The band gap of Ho3GaS6 (3.03 eV) is narrower than that of CuAl0.75Ga0.25O2 (3.17 eV).

Ga(IO3)3 is a wide-gap material. Its band gap is around 3.94 eV.

The accepted value for the band gap of LiBa2GaS4 is 3.54 eV.